Some typical values of the bandgap are 0 eV for TmIn3 and 2.28 eV for cadmium indium sulfide.